| Compound | Gap (eV) |
|---|---|
| CuAlSe2 | 2.67 |
| URuAl | 0 |
| Ti3Al | 0 |
| AuAl2 | 0 |
| MgAl2S4 | 4.14 |
| BaAl2O4 | 5.8 |
| Al0.8Ga0.2Sb | 1.49 |
| Pd2ZrAl | 0 |
| Al0.2Ga0.8Sb | 0.94 |
| CoAl | 0 |